Another example is Cu2.07Zn1.06Ge0.86Si0.10Se4, with an energy gap of approximately 1.36 eV.

What is the energy gap of Li₄CdGe₂S₇? It is 3.6 eV.

For TaGe1.5Si0.5, the energy gap is zero.

The energy gap of Ti₅Ge₃ is 0 eV, as it is metallic.